Values from experiment

compound	unit cell (measured)
CsZnMnF6 (Fd-3m)	a = 10.4 Å
Nd2MgCu2 (P4/mbm)	a = 7.783 Å, c = 3.84 Å, 23.26 Å³ per atom
Sb2Se3 (R-3m, film, 15 nm)	a = 4.02 Å
Tb2Ir3Ga9 (Cmcm, orthorhombic Y2Co3Ga9 type, Cmcm setting, 293 K)	a = 12.986 Å, b = 7.532 Å, c = 9.435 Å
CaCO3 (R-3c)	a = 4.987 Å, c = 17.058 Å, 12.25 Å³ per atom
LuFeO3 (P63cm, film, 250 nm, 5 K)	a = 5.994 Å, c = 11.78 Å
Zr2.025Ni2Sn0.975 (P42/mnm)	a = 7.066 Å, c = 6.823 Å
TiFe2Al (Fm-3m, polycrystal)	a = 5.881 Å
Ba3Dy4O9 (R3)	a = 6.129 Å, c = 25.282 Å, 17.13 Å³ per atom
C7H5BrN2S (P-1, 291 K)	12.48 Å³ per atom
BaGa2As2 (P21/c)	b = 9.901 Å
V2PbO6 (Pnma)	a = 9.771 Å, b = 3.684 Å, c = 12.713 Å